Table 2. Band gap of some solids
Material	E_g (eV)
Ag5P(S2Cl)2	2.71
Cu6PS5Br	2.2